Laboratory data

## C (P63/mmc, nanostructure, 1 layer): Shift of the Raman G (zone-centre E2g) mode of monolayer graphene per 1% of equibiaxial in-plane tensile strain (negative = softens under tension). Mean over flakes, +/- 5, for strains of up to about 0.3-0.4%
Measured results
value: -62.3 cm-1 per % strain

## WS2 (P63/mmc, film, 3 layers): Shift of the in-plane E Raman mode (near 355 cm-1) of trilayer WS2 per 1% of biaxial in-plane tensile strain, from a linear fit up to 1.3% (±0.1; negative means the mode softens under tension)
Measured results
value: -6.8 cm-1 per % strain